Bandgap
- Rb3Ti3P5O20: 3.54 eV
- Tb4Ti(SeO)4: 0.33 eV
- Tl2SnTe5: 0.25 eV
- Tl2InGaTe4: 0.88 eV